The band gap of Cs2HgSe2(H2O)2 (2.4 eV) is narrower than that of Cs2LiYCl6 (7.5 eV).

CsSn0.66Ge0.34Br3 has a band gap of around 1.9 eV.

Cs2KBiCl6 is characterized by a band gap of about 3.35 eV.

CsNdTa2O7 has a band gap of 4.4 eV.

CsAgSe4 has a band gap of 1.63 eV.